The gap in BaMn2Sb2 amounts to around 0.41 eV.

Take the gap of strontium hexaboride to be around 1.0 eV.

The gap of Pd5B2 is 0 eV, as it is metallic.

The gap of cerium nickel borocarbide (CeNi2B2C) is 0 eV, as it is metallic.

CeRu3B2 has a gap of 0 eV. It is a metal.

B4Rh4Th is a metal ($E_g$ = 0 eV).